Reported measurements

Experiment gives YPt (Pnma, powder) a formation enthalpy of -208 kJ/mol.
Experiment gives KMoF6 (P-4c2, 298 K) a formation enthalpy of -2075 kJ/mol.
Experiments find that NdB4 (P4/mbm, give or take 0.016, at 298 K) has a formation enthalpy of -266 kJ/mol.
Experiment gives BaSO4 (Pnma) a formation enthalpy of -1464 kJ/mol.